Band gap
- lithium hexathiohypodiphosphate (Li4P2S6): 3.74 eV
- Mo8P5: 0 eV
- cobalt diphosphide: 0.34 eV
- zinc silicon diphosphide: 2.1 eV
- Cu6PS5Cl: 2.22 eV
- Ag6Ge10P12: 0.76 eV
- osmium tetraphosphide (OsP4): 0.4 eV
- In3As1.989P1.011: 0.7 eV
- SrPd2P2: 0 eV
- K2Ce(PO4)2: 2.46 eV